| Material | Eg (eV) |
|---|---|
| Ru2Si3 (orthorhombic) | 1.08 |
| zinc silicate (Zn2SiO4) | 5.4 |
| silicon monoarsenide | 1.45 |
| triboron silicide (SiB3) | 2.0 |
| Li2ZnSiS4 | 3.9 |
| Mg2Ge0.4Si0.6 | 0.75 |
| Nb4NiSi | 0 |
| LiLaSiS4 | 3.71 |
| URhSi | 0 |
| zirconium monosilicide (ZrSi) | 0 |